- CuH16C4SN4O4 (Cmce, 110 K): unit cell (experimental) a = 14.496 Å, b = 9.637 Å, c = 13.877 Å, 8.08 Å³ per atom
- FeB4O7 (Cmcm): unit cell (experimental) b = 6.524 Å
- Ba2As1.25Sb0.75S5 (P21, monoclinic Ba2As2Se5 type, 293 K): unit cell (experimental) a = 9.221 Å, b = 12.057 Å, c = 9.844 Å
- CuH6C3N2Cl4O (P21/c): unit cell (experimental) 13.40 Å³ per atom
- Ca3Fe2Si3O12 (Ia-3d): unit cell (experimental) a = 12.058 Å, 10.96 Å³ per atom
- DyCrO4 (Imma): unit cell (experimental) a = 7.114 Å, b = 7.173 Å, c = 6.268 Å, 13.33 Å³ per atom
- Fe12As5 (R3): unit cell (experimental) a = 6.785 Å, c = 16.301 Å, 12.74 Å³ per atom
- H10C5NClO (P212121, 200 K): unit cell (experimental) a = 6.139 Å, b = 8.954 Å, c = 12.598 Å, 9.62 Å³ per atom
- Mo0.830Zr0.035B2 (P6/mmm): unit cell (experimental) a = 3.046 Å, c = 3.16 Å
- PrAgZnP2 (P-3m1): unit cell (experimental) a = 4.167 Å, c = 6.758 Å
- BaNdFeCuO5 (P4mm, powder): unit cell (experimental) a = 3.923 Å, c = 7.755 Å
- NdCoO3 (Pnma, powder, orthorhombic perovskite, Pnma setting, 300 K): unit cell (experimental) a = 5.337 Å, b = 7.553 Å, c = 5.348 Å
- C24H16F3I3N2 (Pbcn, 173 K): unit cell (experimental) a = 5.511 Å, b = 18.59 Å, c = 23.742 Å
- In4Bi2S9 (P21/m): unit cell (experimental) 23.40 Å³ per atom
- GdZn5 (P6/mmm): unit cell (experimental) a = 5.383 Å, c = 4.215 Å, 17.63 Å³ per atom
- Zn4B6O13 (I-43m, 60 K): unit cell (experimental) a = 7.473 Å, 9.07 Å³ per atom